The accepted value for the band gap of BaHgGeSe4 is 2.49 eV. RbHg has no band gap: it is a metal. Another example is Hg3AsSe4Br, with a band gap of 2.1 eV. The accepted value for the band gap of HgIn2Te4 is around 0.86 eV. Rb2Hg3Sn2S8 has a wider band gap (2.4 eV) than HgIn2Se4 (1.45 eV).